SnS0.34Se1.66 has a 1.41 eV gap. Cd0.56Mg0.44Se and LaOCuSe have gaps of 2.7 and 2.8 eV, respectively. LaS0.813Se0.187F is characterized by a gap of around 2.53 eV. Zn0.51Mn0.49Ga2Se4 is characterized by a gap of about 2.38 eV. The conduction band of CsHgYSe₃ lies 2.54 eV above its valence band.